Measurements on Pb7Bi4Se13 (C2/m, ceramic, monoclinic lillianite, elastic) yield a Debye temperature of 148 K.
Measurements on Lu2InPd2 (P4/mbm, polycrystal, calorimetric) yield a Debye temperature of 190 K.
Measurements on Pd (Fm-3m, elastic) yield a Debye temperature of 275 K.
Measurements on Nb0.8CoSb (F-43m, 98% dense, elastic) yield a Debye temperature of 385 K.
Measurements on Hf3Mn(CuS4)2 (Fd-3m, elastic) yield a Debye temperature of 264 K.
Measurements on TaPtSi (Pnma, polycrystal, calorimetric) yield a Debye temperature of 318 K.
By experiment, one obtains for HfNbTi (Im-3m, calorimetric) a Debye temperature of 190 K.
By experiment, one obtains for Sc (P63/mmc) a Debye temperature of 360 K.
By experiment, one obtains for Pt (Fm-3m, from the heat capacity) a Debye temperature of 235 K.
Measurements on S (Fddd, elastic) yield a Debye temperature of 188 K.
Measurements on Ag2Pd3S (P4132, calorimetric) yield a Debye temperature of 230 K.
By experiment, one obtains for LaFePO0.94F0.06 (P4/nmm, doped, tetragonal ZrCuSiAs-type, calorimetric) a Debye temperature of 361 K.
By experiment, one obtains for Ba5In4Bi5 (P4nc, tetragonal, noncentrosymmetric, calorimetric) a Debye temperature of 134 K.
By experiment, one obtains for Gd2Zr2O7 (Fd-3m, elastic) a Debye temperature of 513 K.
By experiment, one obtains for Nb (Im-3m, bcc, calorimetric) a Debye temperature of 276 K.
By experiment, one obtains for Mg (P63/mmc, elastic) a Debye temperature of 388 K.
By experiment, one obtains for NiF2 (P42/mnm, elastic) a Debye temperature of 459 K.
Measurements on Pb0.9Sn0.1Se0.9Te0.1 (Fm-3m, elastic) yield a Debye temperature of 191 K.
By experiment, one obtains for LaPd2Ge2 (I4/mmm, ThCr2Si2-type, calorimetric) a Debye temperature of 291 K.
By experiment, one obtains for CuInS2 (I-42d, calorimetric) a Debye temperature of 273 K.
By experiment, one obtains for NbSe2 (P63/mmc, layered hexagonal, calorimetric) a Debye temperature of 224 K.
Measurements on NbN (Fm-3m, calorimetric) yield a Debye temperature of 363 K.
Measurements on NbNi2Sn (Fm-3m, calorimetric) yield a Debye temperature of 208 K.
Measurements on Yb2O3 (Ia-3, polycrystal, elastic) yield a Debye temperature of 385 K.